RbCdCO3F
Forbidden gap: 5.35 eV

Rb2Sn2S8
Forbidden gap: 2.16 eV

RbPb2Cl5
Forbidden gap: 4.83 eV

RbSb
Forbidden gap: 0.88 eV

rubidium hexachlorostannate(IV) (Rb2SnCl6)
Forbidden gap: 4.42 eV

RbSmGeSe4
Forbidden gap: 2.2 eV

RbCu2VS4
Forbidden gap: 1.45 eV

rubidium hexabromotellurate
Forbidden gap: 2.19 eV

Rb7NbAs4
Forbidden gap: 1.8 eV

rubidium germanium tribromide
Forbidden gap: 2.74 eV